The band gap is 4.65 eV in Li3TaO4, against 3.02 eV in LiLa3GeS7.

It takes around 5.6 eV to lift an electron across the band gap of LiGaO2.

With a band gap of 3.15 eV, Li2CdGeS4 is a wide-gap material.